| Compound | Band gap (eV) |
|---|---|
| Lu(FeGe)₂ | 0 |
| YFe₂SiC | 0 |
| FeAs₂ | 0.2 |
| TaFe₂ | 0 |
| SmFeO₃ | 2.06 |
| Zn0.9Ge0.9Ga0.2N2 | 3.05 |
| AgAl0.2Ga0.8O2 | 2.31 |
| Ga0.999Eu0.001N | 3.39 |
| Ca₂GeGa₂S₆O | 3.15 |
| GaP0.5As0.5 | 2.03 |